For LiNb0.11Ta0.89O3, the band gap is about 4.01 eV.

K3Ta3B2O12 is a wide-gap material with a band gap of 4.0 eV.